$E_g$(vanadium dioxide) = 0.65 eV. The valence and conduction bands of V2PO5 are separated by about 0.48 eV. Lithium metavanadate has a 3.1 eV band gap. V2GeN has a band gap of 0 eV. It is a metal. Sr2V2Se3O13 ($E_g$ = 2.96 eV) is a semiconductor. Scandium vanadate's band gap is approximately 3.49 eV.